The accepted value for the gap of SrNbO₂N is 1.8 eV. SiH0.8O0.1Cl0.1 is a semiconductor. Its gap is 2.53 eV. ZnFe₂O₄ is a semiconductor with a gap of 1.9 eV. The gap of Zn₃Pb₃TeP₂O₁₄ is around 4.9 eV. Consider Ga1.8In0.2O3, which has a gap of approximately 4.36 eV. FeNb₂O₆ possesses a gap of 2.08 eV.